| Crystal | E_g (eV) |
|---|---|
| HfS1.6Se0.4 | 1.73 |
| hafnium(IV) nitride (Hf₃N₄) | 1.8 |